composition, source, value [Te fraction x]
"ZnSe (F-43m, 295 K): Te fraction x on the Se sites at which the room-temperature band gap of ZnSe1-xTex, falling from that of ZnSe, reaches its minimum (approximate)", experimental, 0.7